The conduction band of Sn2SbS1.5Se0.5I3 lies about 1.55 eV above its valence band. AuTeI is a semiconductor with a band gap of 0.9 eV. Rubidium iodate (Eg = 4.0 eV) is a wide-gap material. It takes 2.6 eV to lift an electron across the band gap of CsAu(IO₃)₄. Silver(I) iodate (AgIO₃) has a band gap of around 3.4 eV. Ag0.65Bi0.45I2 is characterized by a band gap of 1.5 eV. For Cs2SnI5.28Br0.72, the band gap is 1.29 eV. Cu₇GeSe₅I is a semiconductor. Its band gap is approximately 1.37 eV. How wide is the band gap in ditellurium iodide (Te₂I)? It's around 0.69 eV. The accepted value for the band gap of Cd₂P₃I is 1.74 eV.